What is the band gap of Ba3Sc1.5In0.5O5Cu2S2? It is about 2.8 eV.

Eg(In0.93Ga0.07As) = 0.48 eV.